Si3N4 (P63/m): Room-temperature ESR g-factor of the paramagnetic centre assigned to the nitrogen vacancy in beta-Si3N4 (one unpaired electron in a Si dangling bond, the K centre); the N site is not resolved by measurement -> value 2.0028 dimensionless (g-factor)
Si (Fd-3m): Electron g-factor (moment = g/2 Bohr magnetons for spin 1/2) of the dilute neutral lithium donor in silicon, field parallel to the <100> axis of its g-tensor, +/-0.00015. The Li donor is interstitial, not substitutional; the larger principal value was assumed to be the parallel one by measurement -> value 1.9997 dimensionless (g-factor)
CdO (Fm-3m, powder): EPR g-factor of the Cr3+ dopant ion in Cr-doped CdO nanopowder (below the free-electron value of 2.002; Cr content not stated in the abstract) by measurement -> value 1.973 dimensionless (g-factor)